Measured properties

As measured, LiI (Fm-3m, at 589.3 nm) is found to have a refractive index of 1.955.